LuNiAl has a band gap of 0 eV. It is a metal.

YbCuAl has no band gap: it is a metal.

It takes approximately 2.5 eV to lift an electron across the band gap of Al4SiC4.

For SrAlSiH, the band gap is approximately 0.63 eV.